Table 6. Band gap of some solids
Material	$E_g$ (eV)
YH3	2.45
YCu2	0
BiSbYO4Cl	2.35
YSe	0
YFeO3	2.6
YInO3	3.8